Ba₃SiO possesses a band gap of approximately 0.62 eV.

BaFe1.79Se3 is known to have a band gap of about 0.3 eV.

BaBiTe₃ is known to have a band gap of 0.26 eV.

BaHgSe₂'s band gap is 1.56 eV.

The valence and conduction bands of Li₂BaSnSe₄ are separated by 2.18 eV.

Eg(BaZr0.5Sn0.5O3) = 4.2 eV.

The band gap in Ba₂Ca(BO₂)₆ amounts to around 6.97 eV.

For Ba₈Sn₄S₁₅, Eg = 2.31 eV.

What is the band gap of Na₂Ba₆Si₄₆? It has none, as it is a metal.

Another example is Ba1.25Sr0.75ZnWO6, with a band gap of 3.34 eV.